| Crystal | Band-gap energy (eV) |
|---|---|
| LiNb0.75Ta0.25O3 | 4.1 |
| K3Ta2S11 | 2.21 |
| SmTaO4 | 3.68 |
| TlTaS3 | 0.78 |